Table 6. Band gap of some solids
Material	E_g (eV)
Pb3.0SBr1.2I2.8	2.26
lanthanum monosulphide (LaS)	0